| Compound | Band-gap energy (eV) |
|---|---|
| PbTe0.45Se0.35S0.2 | 0.34 |
| CsCuCe₂S₆ | 2.0 |